CeNiGe₃ is metallic, so its bandgap is 0 eV.

CeNi₂Sn₂ is a metal, with no bandgap.

What is the bandgap of VNi₂Al? It has none, as it is a metal.

LaNi₁₂B₆ has no bandgap: it is a metal.

What is the bandgap of CeNi? It has none, as it is a metal.

CsNiI₃ (E_g = 1.47 eV) is a semiconductor.

NiSc₂ is a metal (E_g = 0 eV).

HfNiSn is known to have a bandgap of 0.49 eV.

The accepted value for the bandgap of HoNi0.92Sb is 0.15 eV.

YNi₄B is a metallic conductor, and has no bandgap.